- K (Im-3m, powder, 10 K): Pressure at which bcc potassium transforms to fcc on compression at 10 K (uncertainty 1 GPa); bcc is the phase observed below this pressure and fcc above it: value (experimental) 13 GPa
- Fe3N (P6322, 295 K): Approximate pressure at which the Fe spin moment finishes collapsing (high spin to low spin) in nitrogen-rich ε-Fe3N1.2 at room temperature. The moment falls from the lowest pressures on. This is compression on all sides in a diamond-anvil cell, not biaxial strain: value (experimental) 30.5 GPa
- InTe (Fm-3m): Pressure (approximate) at which rocksalt (B1) InTe transforms on compression, by a first-order transition, to the CsCl type (B2, Pm-3m); the CsCl type is the phase found above this pressure: value (experimental) 15 GPa
- Sr(AlSi)2 (P-3m1, powder, 300 K): Zero-pressure bulk modulus B0 = -V dP/dV of trigonal SrAl2Si2, from a Murnaghan fit to the measured fall of cell volume with hydrostatic pressure at 300 K, with B0' fitted too and equal to 5 (uncertainty 9 GPa): value (experimental) 64 GPa
- Mn3Si2Te6 (P-31c, trigonal to high-pressure phase (likely monoclinic C2/c)): concomitant metal-insulator, spin-reorientation and structural transition, undoped: value (experimental) 14.5 GPa
- CaH2 (Pnma, 295 K): Pressure at which the transformation of CaH2 from Pnma (cotunnite) to hexagonal P63/mmc is complete on compression at room temperature: value (experimental) 20 GPa
- LaBi (Fm-3m, powder): Bulk modulus of the high-pressure tetragonal P4/mmm (distorted CsCl-type) phase of LaBi at a reference pressure of 16.6 GPa, not zero pressure (±5 GPa, B' = 5.8); the rock-salt phase has 52 GPa at zero pressure in the same study: value (experimental) 97 GPa
- InN (F-43m, powder): Zero-pressure bulk modulus of InN in the rocksalt structure, from its high-pressure equation of state (uncertainty 16 GPa); the value for the rocksalt phase itself, not a difference from zinc blende: value (experimental) 170 GPa
- Te (P3121): Pressure at which trigonal Te-I begins to turn into its first high-pressure phase on compression at room temperature, marked by the E(2) Raman mode switching from hardening to softening: value (experimental) 4 GPa
- NaFe2As2 (I4/mmm, powder, ThCr2Si2-type tetragonal to collapsed tetragonal, 300 K): tetragonal to collapsed tetragonal, isostructural: value (experimental) 4 GPa
- MnRuP (P-62m, powder, hexagonal to orthorhombic, 300 K): onset of P-62m to Pnma transition, two phases coexist above: value (experimental) 11 GPa
- NiSi (Pmmn, polycrystal, 295 K): Zero-pressure bulk modulus K0 = -V dP/dV of Pmmn NiSi, from a third-order Birch-Murnaghan fit to the cell volume measured from 0 to 44 GPa at room temperature (V0 = 11.650 A3 per atom, K0' = 4.6): value (experimental) 162 GPa